Measured properties

formula, source, value [°C]
KTaO3 (Pm-3m): Temperature of the rhombohedral-to-orthorhombic transition between ferroelectric phases (8 K thermal hysteresis) in KTaO3 with 49% of the Ta replaced by Nb, lab-measured, -69